The conduction band of FeAsSe lies about 0.6 eV above its valence band. E_g(In0.91Ga0.09As) = 0.47 eV. For Ga0.938In0.062As0.059Sb0.941, E_g = 0.64 eV. For LaCo₂AsN, the bandgap is zero. E_g(GaAs0.6P0.4) = 1.91 eV. CdAs₂ possesses a bandgap of 1.0 eV.